K3Ta2S11 is known to have an energy gap of around 2.21 eV. What is the energy gap of KCu4S3? It has none, as it is a metal. KGaGeSe4 is a semiconductor whose energy gap is 2.32 eV. For K2ZnSn2Se6, the energy gap is 1.71 eV.